Reported measurements

Measurements on TiPo (P63/mmc) yield a unit cell of a = 3.992 Å, c = 6.569 Å, 22.66 Å³ per atom.
Measurements on Pu0.98Ga0.02 (Fm-3m) yield a unit cell of a = 4.621 Å.
Measurements on C3H8ON10 (P-1, 298 K) yield a unit cell of 9.26 Å³ per atom.
By experiment, one obtains for LuSb2O4Cl (P4212) a unit cell of a = 7.646 Å.
Measurements on H13C6N2Cl (Cmc21, 120 K) yield a unit cell of a = 7.263 Å, b = 10.065 Å, c = 10.079 Å, 8.37 Å³ per atom.
By experiment, one obtains for K2OsCl4O2 (I4/mmm) a unit cell of a = 6.991 Å, c = 8.752 Å, 23.76 Å³ per atom.
By experiment, one obtains for LaTiNO2 (Imma) a unit cell of a = 5.572 Å, b = 7.868 Å, c = 5.601 Å.
Measurements on CH(NH2)2Pb0.25Sn0.75I3 (P4/mbm, tetragonal perovskite (beta), 200 K) yield a unit cell of a = 8.88 Å, c = 6.279 Å.
By experiment, one obtains for EuAgSb (P63/mmc) a unit cell of a = 4.749 Å.
By experiment, one obtains for La3F2Se2NbO4 (Pnma, orthorhombic La3F2Se2NbO4 type, Pnma setting) a unit cell of a = 11.29 Å, b = 4.001 Å, c = 18.062 Å.
By experiment, one obtains for BH5C3NF4 (P21/c, 173 K) a unit cell of 9.79 Å³ per atom.
Measurements on SmBi (Fm-3m) yield a unit cell of a = 6.362 Å, 32.19 Å³ per atom.
Measurements on Cs2P2H2O7 (C2/c) yield a unit cell of 15.86 Å³ per atom.
By experiment, one obtains for YbH9C5N2O8 (C2221, 296 K) a unit cell of a = 6.629 Å, b = 18.255 Å, c = 8.398 Å, 10.16 Å³ per atom.
Measurements on ZrHg3(SCl3)2 (P21/c) yield a unit cell of b = 7.35 Å.
By experiment, one obtains for V3Si (Pm-3n) a unit cell of a = 4.71 Å.
By experiment, one obtains for NiBr2C8H8N4 (I4122, powder, tetragonal diamond-like coordination network, 120 K) a unit cell of a = 7.507 Å, c = 19.538 Å.
By experiment, one obtains for PC2S2N3 (P-1) a unit cell of 19.72 Å³ per atom.
By experiment, one obtains for MnSeO3 (Pnma, powder, 295 K) a unit cell of a = 6.094 Å, b = 7.865 Å, c = 5.143 Å.
Measurements on BaIF (P4/nmm) yield a unit cell of a = 4.654 Å.
Measurements on Cu3BiS3 (P212121, powder, 300 K) yield a unit cell of c = 10.408 Å.
Measurements on ThZn4 (I4/mmm) yield a unit cell of a = 4.273 Å, c = 10.359 Å, 18.91 Å³ per atom.
By experiment, one obtains for V0.8Ti0.2O2 (C2/m) a unit cell of a = 9.085 Å, b = 5.801 Å, c = 4.546 Å.
By experiment, one obtains for C4H9O2N3 (Pna21, 298 K) a unit cell of a = 11.945 Å, b = 5.344 Å, c = 9.527 Å, 8.45 Å³ per atom.
Measurements on H2C6Br2ClF (P21/c, 173 K) yield a unit cell of 15.79 Å³ per atom.
By experiment, one obtains for C2S3I (C2/c, 293 K) a unit cell of 23.33 Å³ per atom.
Measurements on Mn3P2O8 (P21/c) yield a unit cell of 12.00 Å³ per atom.
Measurements on Cu3BiS3 (P212121) yield a unit cell of a = 6.716 Å, b = 7.723 Å, c = 10.395 Å, 19.26 Å³ per atom.
Measurements on Sm2Zr2O7 (Fd-3m, powder, cubic pyrochlore) yield a unit cell of a = 10.593 Å.
Measurements on Cu3Pd0.989N (Pm-3m) yield a unit cell of a = 3.854 Å.
Measurements on LuSi2 (P6/mmm) yield a unit cell of a = 3.74 Å, c = 4.04 Å, 16.31 Å³ per atom.
By experiment, one obtains for VBiO4 (Pbcn) a unit cell of a = 5.052 Å, b = 12.003 Å, c = 5.328 Å, 13.46 Å³ per atom.